Some typical values of the band gap are 0.16 eV for Cd0.2595Hg0.7405Te, 2.41 eV for Cd2Hg2Br2S2, 1.16 eV for Cd3In2Te6, 0.53 eV for CdGeAs2, 2.8 eV for CdTiO3 and 1.03 eV for Hg0.316Cd0.684Se.